compound & method & unit cell \\
\hline
C7H10AgN3O3 (P-1, 298 K) & experiment & 9.47 Å³ per atom \\
Bi2Te1.95Se1.05 (R-3m) & experiment & a = 4.28 Å, c = 29.86 Å \\
NaAl0.985Ga0.015Si (P4/nmm) & experiment & a = 4.122 Å, c = 7.363 Å \\
Pr1.12Bi0.88Ru2O6.94 (Fd-3m, 300 K) & experiment & a = 10.33 Å \\
Ce3NiGaS7 (P63, powder) & experiment & a = 9.981 Å \\
NaH8OsC3N2Cl5O2 (P-1, 100 K) & experiment & 13.57 Å³ per atom \\
YVO4 (I41/amd, powder) & experiment & a = 7.119 Å, c = 6.29 Å \\
VP (P63/mmc) & experiment & a = 3.18 Å, c = 6.22 Å, 13.62 Å³ per atom \\
Ca(ZnN)2 (P-3m1, powder) & experiment & a = 3.464 Å, c = 6.01 Å \\
C14H20CuF12N2O2 (P2/c, 295 K) & experiment & b = 7.085 Å \\
CoAs2 (P21/c) & experiment & 15.42 Å³ per atom \\
C2N4O4S3 (C2/c, 293 K) & experiment & b = 8.436 Å \\
SrAg4As2 (R-3m) & experiment & a = 4.556 Å \\
LaZnSbO (P4/nmm, ZrCuSiAs type, tetragonal, 300 K) & experiment & a = 4.227 Å, c = 9.538 Å \\
KCdP3H8O13 (P-1, 294 K) & experiment & 11.24 Å³ per atom \\
C3H5O3N2 (C2/c, 100 K) & experiment & 9.65 Å³ per atom \\
C10H5ClNO (P-1, 93 K) & experiment & 10.18 Å³ per atom \\
LiNbO3 (R3c, 293 K) & experiment & a = 5.148 Å, c = 13.863 Å, 10.61 Å³ per atom \\
Mg2Mo3O8 (P63mc, 293 K) & experiment & a = 5.763 Å, c = 9.877 Å, 10.93 Å³ per atom \\
ZnH10C6N4Cl4 (P21/c, 100 K) & experiment & 13.11 Å³ per atom \\
Sn0.911In0.089S (Pnma, film) & experiment & a = 11.162 Å \\
CH2ON3 (P21/c, 150 K) & experiment & 9.92 Å³ per atom \\
Eu2Re6S11 (R-3c) & experiment & a = 9.027 Å, c = 31.574 Å, 19.55 Å³ per atom \\
TiNi (P21/m) & experiment & a = 2.898 Å, b = 4.108 Å, c = 4.646 Å \\
C8H20Br2CoO6 (P-1, 173 K) & experiment & 9.81 Å³ per atom \\
VIn2O5 (Pnma) & experiment & a = 7.232 Å, b = 3.468 Å, c = 14.82 Å, 11.62 Å³ per atom \\
Fe1.986Ge0.014O3 (R-3c) & experiment & a = 5.035 Å, c = 13.753 Å \\
Nd2NiB10 (Pbam, powder) & experiment & a = 5.614 Å, b = 11.192 Å, c = 4.177 Å \\
H3CO3 (P21/c, 100 K) & experiment & 8.83 Å³ per atom \\
RbSmSe2 (R-3m, 153 K) & experiment & a = 4.28 Å, c = 23.647 Å, 31.26 Å³ per atom \\
C6H8O4S (P41, 293 K) & experiment & a = 11.16 Å, c = 5.904 Å, 9.68 Å³ per atom \\
H7C4N5O (P-1, 100 K) & experiment & 8.73 Å³ per atom \\